{"formula": "LiAlO2 (P41212, by nuclear magnetic resonance, on a single crystal, for Li)", "source": "measured", "field gradient asymmetry": 0.69}
{"formula": "SbCl3 (Pnma, by Mössbauer spectroscopy, for Sb)", "source": "measured", "field gradient asymmetry": 0.187}
{"formula": "NaNO3 (R-3c, by NMR, for O)", "source": "measured", "field gradient asymmetry": 0.8}
{"formula": "SrCO3 (Pnma, by nuclear magnetic resonance, on a powder, for Sr)", "source": "measured", "field gradient asymmetry": 0.16}